Values from experiment

- CdTe (F-43m): Linear hydrostatic pressure coefficient of the direct band gap, dE/dP at zero pressure, from the acceptor-bound-exciton photoluminescence line: the linear term of a nonlinear fit over 0-32 kbar at 5 and 15 K (positive: the gap widens under pressure): value (measured) 7.6 meV/kbar
- SnS (Pnma, 295 K): Pressure coefficient dE/dP of the direct gap of SnS for light polarized along the authors' in-plane a axis, under pressure up to 40 kbar rather than biaxial strain; negative means compression narrows the gap: value (measured) -8.3 meV/kbar
- AlSb (F-43m): Pressure coefficient dEg/dP of the fundamental (indirect) band gap of zinc-blende AlSb under hydrostatic pressure, per kbar; negative means the gap narrows on compression: value (measured) -4.2 meV/kbar
- Al (Fm-3m, 300 K): Initial shift of aluminium's 1.5 eV parallel-band (interband) optical absorption peak with pressure at 300 K (compression in all directions, not biaxial strain); positive means the peak moves to higher photon energy as pressure rises: value (measured) 4.35 meV/kbar
- AlSb (F-43m): Hydrostatic pressure coefficient of the 1s to 2p± transition energy of the Te donor in AlSb at liquid-helium temperature, taken also as that of its ionisation energy (66.7 meV at ambient pressure); negative means the donor gets shallower under compression: value (measured) -0.13 meV/kbar
- WS2 (P63/mmc, 2H, 300 K): B transition, direct at K: value (measured) 4.1 meV/kbar
- AlSb (F-43m): Initial (near 1 bar) hydrostatic pressure coefficient of the Se donor's binding energy below the conduction band in AlSb, at liquid-helium temperature; negative means the level becomes shallower on compression: value (measured) -1.8 meV/kbar
- CdTe (F-43m, film): Hydrostatic pressure coefficient of the indium DX donor level in CdTe relative to the conduction band edge (negative: the level, 110 meV above the edge at ambient pressure, moves down towards and into the gap under compression): value (measured) -10 meV/kbar